Reported measurements

By experiment, one obtains for Bi2Te3 (R-3m, film, 50 nm) a highest zone-centre phonon of 132.7 cm⁻¹.

By experiment, one obtains for Fe0.93O (Fm-3m, rock salt, 300 K) a highest zone-centre phonon of 322.3 cm⁻¹.

Measurements on ZrSe3 (P21/m, monoclinic quasi-1D ZrSe3, 300 K) yield a highest zone-centre phonon of 302 cm⁻¹.

By experiment, one obtains for BiSbTe3 (R-3m) a highest zone-centre phonon of 155.5 cm⁻¹.

Measurements on Cu3SbS4 (I-42m, film) yield a highest zone-centre phonon of 344 cm⁻¹.

Measurements on MoSe2 (P63/mmc, few layer, 2 layers, bilayer, 4 K) yield a highest zone-centre phonon of 354 cm⁻¹.

By experiment, one obtains for DyAsO4 (I41/amd) a highest zone-centre phonon of 893 cm⁻¹.

Measurements on C8H20Cl2N14 (P-1, 295 K) yield a highest zone-centre phonon of 3276 cm⁻¹.

By experiment, one obtains for EuAsO4 (I41/amd) a highest zone-centre phonon of 882 cm⁻¹.

Measurements on Mn(SbO2)2 (P42/mbc) yield a highest zone-centre phonon of 670 cm⁻¹.

By experiment, one obtains for CrSi2 (P6422, 295 K) a highest zone-centre phonon of 456 cm⁻¹.

By experiment, one obtains for Na2O2 (P-62m, powder) a highest zone-centre phonon of 793 cm⁻¹.

Measurements on Si0.75Ge0.25 (Fd-3m, diamond-type random alloy, 300 K) yield a highest zone-centre phonon of 502 cm⁻¹.

Measurements on NiPS3 (C2/m, monoclinic layered, 300 K) yield a highest zone-centre phonon of 588.4 cm⁻¹.

Measurements on Fe2Mo3O8 (P63mc, 5 K) yield a highest zone-centre phonon of 782 cm⁻¹.

By experiment, one obtains for LiNH2 (I-4) a highest zone-centre phonon of 3332 cm⁻¹.